The band gap in CdTl2SnSe4 amounts to around 1.39 eV. Tl3Y is a metallic conductor, and has no band gap. The band gap of Tl2SnS3 (1.44 eV) is narrower than that of CsTl0.84Cl3 (2.5 eV).